YRh4B4 is metallic, so its bandgap is 0 eV.

NiB is a metallic conductor, and has no bandgap.

For Re7B3, the bandgap is zero.

For Zr3Au, the bandgap is zero.

Cs3AuP2Se8 is characterized by a bandgap of approximately 2.24 eV.

For LuAu, the bandgap is zero.

For AuZn, the bandgap is zero.

For UAuCu4, the bandgap is zero.

For Cs2Au2Br6, Eg = 1.6 eV.

For Au5Ba, the bandgap is zero.